| Compound | Eg (eV) |
|---|---|
| potassium triniobate (KNb3O8) | 3.7 |
| Li2Nd2Ti3O10 | 3.65 |